What is the forbidden gap of TlFeTe2? It is about 0.42 eV.

For UTl3, the forbidden gap is zero.

For thallium arsenic selenide, the forbidden gap is about 1.3 eV.

The accepted value for the forbidden gap of Tl0.8In0.8Sn0.2Se2 is around 1.79 eV.